Bi2Te1.6S1.4 possesses a bandgap of approximately 0.2 eV.

What is the bandgap of Mg3Sb1.1Bi0.9? It is 0.24 eV.

Bi2K has no bandgap: it is a metal.

The valence and conduction bands of SrBi2O6 are separated by about 1.93 eV.

For CsBi4Te6, the bandgap is about 0.1 eV.

The conduction band of Ca4Bi6O13 lies around 2.82 eV above its valence band.